Some typical values of the bandgap are 4.13 eV for NdInO3, 2.65 eV for Nd2S3, 1.9 eV for NdZnAsO, 4.6 eV for Nd2O3, 3.65 eV for Lu0.5Nd0.5VO4 and 3.8 eV for NdGaO3.